Measured properties

- DyCoSi2 (Cmcm, of the Dy moments, from the magnetic susceptibility, on a polycrystal, for Dy): Néel temperature (lab-measured) 11 K
- La2ZnIrO6 (P21/c): Néel temperature (lab-measured) 7.5 K
- Al3CuNd (I4mm, by magnetisation and heat capacity, on a single crystal): Néel temperature (lab-measured) 2.5 K
- SmRh2Si2 (I4/mmm, of the Sm moments, by heat capacity, on a single crystal, for Sm): Néel temperature (lab-measured) 64 K
- LiCoF4 (P21/c, by neutron diffraction, on a powder): Néel temperature (lab-measured) 150 K
- Sr2NiWO6 (I4/m, from the magnetic susceptibility, on a polycrystal): Néel temperature (lab-measured) 56 K
- TlFeSe2 (C2/m, by magnetic susceptibility, on a single crystal): Néel temperature (lab-measured) 290 K
- MnO3Sc (P63cm, by magnetic susceptibility, on a polycrystal): Néel temperature (lab-measured) 130 K